In the laboratory, MoS2 (P63/mmc, few layer, 2 layers, bilayer) shows a work function of 4.54 eV.

According to lab measurements, Al (Fm-3m, (111) face) has a work function of 4.32 eV.

In the laboratory, C (P63/mmc, monolayer, graphene monolayer) shows a work function of 4.47 eV.

According to lab measurements, TaC (Fm-3m) has a work function of 4.38 eV.

According to lab measurements, BaFe2As2 (I4/mmm, surface, (001) face, 122-type iron arsenide) has a work function of 1.8 eV.

In the laboratory, SiPt2 (I4/mmm) shows a work function of 5.17 eV.

In the laboratory, Al (Fm-3m, surface, (100) face, fcc) shows a work function of 4.41 eV.

In the laboratory, GaGeTe (R-3m, nanostructure, 2 layers, 2.2 nm) shows a work function of 4.96 eV.

In the laboratory, SrTi0.99Nb0.01O3 (Pm-3m, surface, (110) face, cubic perovskite) shows a work function of 4.55 eV.

According to lab measurements, CsPbBr3 (Pnma, film, orthorhombic perovskite) has a work function of 4.93 eV.

In the laboratory, C (P63/mmc, monolayer, graphene monolayer) shows a work function of 4.41 eV.

According to lab measurements, SnSe2 (P-3m1, film, (001) face, 1T (CdI2-type)) has a work function of 5.35 eV.

According to lab measurements, Cu (Fm-3m, (210) face) has a work function of 4.37 eV.

According to lab measurements, WTe2 (Pmn21, (001) face) has a work function of 4.9 eV.

According to lab measurements, GaS (P63/mmc) has a work function of 5.8 eV.

In the laboratory, La0.2Sr0.8B6 (Pm-3m) shows a work function of 2.691 eV.

According to lab measurements, SnS (Pnma, surface, (100) face, orthorhombic layered, 300 K) has a work function of 4.27 eV.

In the laboratory, Ge (Fd-3m, surface, (100) face, diamond, (2x1) reconstructed surface) shows a work function of 4.67 eV.

According to lab measurements, ZnO (P63mc, film) has a work function of 4.15 eV.

According to lab measurements, CeB6 (Pm-3m, (100) face, 300 K) has a work function of 2.5 eV.

In the laboratory, MoS2 (P63/mmc, monolayer, hexagonal monolayer, 300 K) shows a work function of 4.2 eV.

According to lab measurements, SrTiO3 (Pm-3m, surface, (001) face, cubic perovskite) has a work function of 4.6 eV.

In the laboratory, Ag (Fm-3m, film) shows a work function of 4.26 eV.

According to lab measurements, Au (Fm-3m, surface, fcc) has a work function of 5.33 eV.